Task: give the experimental result for Al0.972Cu1.028 (C2/m).
Answer: unit cell a = 12.107 Å, b = 4.102 Å, c = 6.921 Å

Q: What unit cell has been measured for Sm7F12Cl2 (P-6)?
A: a = 10.045 Å, c = 3.947 Å.

Q: What unit cell has been measured for C29H22F2N4O (P-1, 293 K)?
A: 10.56 Å³ per atom.

Q: What unit cell has been measured for Cu0.61Al2.26O4 (Fd-3m)?
A: a = 8.053 Å.

Task: give the experimental result for H3CO3 (P21/c, 295 K).
Answer: unit cell 9.11 Å³ per atom

Q: What unit cell has been measured for Nb2N (P-31m)?
A: a = 5.267 Å, c = 4.987 Å.

Q: What unit cell has been measured for YbOCl (P4/nmm, powder)?
A: a = 3.85 Å, c = 6.56 Å.

Task: give the experimental result for KInSn2S6 (R-3m, layered SnS2-derived, trigonal, hexagonal setting, 293 K).
Answer: unit cell a = 3.693 Å